Experimental results

composition	optical gap (experimental) [eV]
KZn2BBr2O3 (R32, UV absorption edge (206 nm))	6.01
MoS0.42Se1.58 (P-6m2, 1 layer, photoluminescence from 5 to 277 K, 0 K)	1.7
SnO2 (P42/mnm, nanostructure, UV-visible diffuse reflectance)	3.36
CoCl2 (R-3m, charge-transfer absorption edge)	3.35
RbZn2BO3Cl2 (R32, UV absorption (cutoff) edge)	6.26
AgNbO3 (Pmc21, roughly, at an unstated temperature, by optical absorption, on a polycrystal)	2.8
BaMgF4 (Cmc21, absorption onset from transmission and excitation spectra)	9.5
SmInO3 (Pnma, powder, diffuse reflectance)	4.12
CuRhO2 (R-3m, roughly, at an unstated temperature, by diffuse reflectance, on a powder)	1.9
RbBr (Fm-3m, lowest absorption peak)	6.6
Pb2Ti4O9F2 (C2/m, at an unstated temperature, by diffuse reflectance spectroscopy)	3.0
Li2O (Fm-3m, optical absorption)	6.6
In2O3 (Ia-3, roughly, the onset of strong absorption, above a weak onset, at an unstated temperature)	3.7
Cs3Sb2Br9 (P-3m1, film)	2.85
P (Cmce, monolayer, black phosphorus, monolayer, photoluminescence)	1.75
NaSb3F10 (P63, at an unstated temperature)	5.0
Ce4Se3O4 (Amm2, powder, diffuse reflectance)	1.7
Cs2TeBr6 (Fm-3m, powder, UV-visible absorption)	2.68
SnI4 (Pa-3, film, UV-vis absorption)	2.6
Cs2SnCl4.86Br1.14 (Fm-3m, diffuse reflectance)	4.03
ScPO4 (I41/amd, excitonic (Urbach) absorption edge)	7.0
Sr3SiO (Pnma, from a Tauc plot for a direct gap, at room temperature, by diffuse reflectance, on a pressed powder)	0.84
NdZnAsO (P4/nmm, roughly, at an unstated temperature, by optical measurement)	1.9
Cs2NaY0.997Ce0.003Br6 (Fm-3m, first exciton maximum in the excitation spectrum of self-trapped exciton emission, 10 K)	6.16
KSbP2S6 (P21, give or take 0.1, at room temperature, by diffuse reflectance, on a powder)	2.9
WS2 (R3m, nanostructure, 1 layer, photoluminescence, 295 K)	1.98
Sn0.9Mn0.1O2 (P42/mnm, doped, rutile, optical absorption, 300 K)	4.3
Cs3Sb2I9 (P-3m1, film)	2.05
Ca2SnO4 (Pbam, powder, synchrotron photoluminescence excitation maximum, 10 K)	5.1
WSe1.26Te0.74 (P63/mmc, 1 layer, photoluminescence, 0 K)	1.52
SnI2 (C2/m, the direct exciton band, at 13 K, by polarised reflectivity, on a single crystal)	2.57
BN (P63/mmc, luminescence excitation)	5.96